cesium hexaiodotellurate(IV)
Band gap: 1.5 eV

rubidium iodide
Band gap: 6.1 eV

SnSe0.67S0.3I0.03
Band gap: 0.97 eV

chromium(III) iodide (CrI₃)
Band gap: 1.2 eV

Cs₃ZnI₅
Band gap: 4.33 eV

Cs₂AgBr₂I
Band gap: 3.53 eV